CdGa2S4 is a wide-gap material. Its bandgap is around 3.44 eV. Ga2GeSnSe6 is characterized by a bandgap of around 1.98 eV. GaNb4Se8 is a narrow-gap material with a bandgap of about 0.12 eV. $E_g$(Dy4GaSbS9) = 2.58 eV. What is the bandgap of LiGaS2? It is about 4.15 eV. For LiGaSe2, the bandgap is approximately 3.57 eV. It takes 2.84 eV to lift an electron across the bandgap of CuAl0.5Ga0.5O2. For Y4GaSbS9, the bandgap is approximately 2.06 eV. Ga4SnSe7 has a 2.55 eV bandgap. The bandgap of Bi2Ga4O9 is 2.75 eV.